NbMo₆S₈
Energy gap: 0 eV

Ba0.4Sr0.6Nb2O6
Energy gap: 3.35 eV

Nb₅Sb₄
Energy gap: 0 eV

AlNb₂
Energy gap: 0 eV

Ti₇₀Nb₃₀
Energy gap: 0 eV

GaNb₄S₈
Energy gap: 0.13 eV